TiSe₂ exhibits a bandgap of 0.08 eV.

E_g(Cu2GeS1.8Se1.2) = 1.43 eV.

CdCr₂Se₄ is known to have a bandgap of about 1.3 eV.

SnSe0.67S0.3I0.03 is a semiconductor with a bandgap of around 0.97 eV.

The accepted value for the bandgap of La₂Se₃ is approximately 2.3 eV.

Bi2Te2.1Se0.9 is a narrow-gap material with a bandgap of around 0.33 eV.